Ge5La has a band gap of 0 eV. It is a metal.

La(CoB)2 has no band gap: it is a metal.

For LaAgSb2, the band gap is zero.

For lanthanum monoselenide, the band gap is zero.